The energy gap of VO₂ (0.65 eV) is narrower than that of Sr₃SiO (0.84 eV).